The band gap is 4.43 eV for Ba₂Si₅N₈, 5.05 eV for Si₃N₄, 2.52 eV for C₃₀H₃₈N₂O₂S₂, 4.68 eV for Sr₂Si₅N₈, 0 eV for V₃N and 3.3 eV for ZnGeN₂.